| formula | value [fraction of Sn sites], lab-measured |
|---|---|
| SnTe (Fm-3m, polycrystal): Upper bound on the solubility of Co in rock-salt SnTe, as x in Sn1-xCoxTe (the limit lies between 0 and this value); excess Co precipitates as CoTe | 0.01 |